Experiments find that EuMn7O12 (C2/m, powder, 100 K) has a unit cell of c = 7.475 Å. Experiments find that HgH4C3Br2N (P-1, 100 K) has a unit cell of 15.39 Å³ per atom. Experiment gives Co65Fe23Ni12 (Fm-3m) a unit cell of a = 3.581 Å. Experiments find that SnHg6As4Br6 (P213) has a unit cell of a = 12.383 Å, 27.92 Å³ per atom. Experiments find that SrCl2O4 (Ccce, 293 K) has a unit cell of a = 5.98 Å, b = 12.752 Å, c = 5.979 Å, 16.28 Å³ per atom. Experiments find that La4Sb2Sn (I-43d) has a unit cell of a = 9.686 Å. Experiments find that CsIrF6 (R-3, powder) has a unit cell of c = 8.08 Å. Experiment gives BaCu2Se2 (I4/mmm) a unit cell of a = 4.04 Å, c = 13.185 Å, 21.52 Å³ per atom.